Table 7. Energy gap of some solids
Material	Eg (eV)
europium monoxide	1.12
Bi₁₂GeO₂₀	3.25
Sn₃PO₅F	3.62
NdZnAsO	1.9
Ti0.99Sn0.01O2	3.32
CuAl0.5Ga0.5O2	2.84